The energy gap in Al0.9In1.1Se3 amounts to 2.3 eV. The energy gap is 2.86 eV in lithium indium diselenide (LiInSe₂), against 2.62 eV in BaIn₂Se₄. The valence and conduction bands of Ga0.90In0.10Se are separated by 1.92 eV. CsInSn₂S₆ has an energy gap of 2.47 eV. For AuIn₅Te₈, $E_g$ = 0.77 eV.